HoNi0.92Sb possesses a band gap of around 0.15 eV. Another example is KHgAs, with a band gap of 0.14 eV.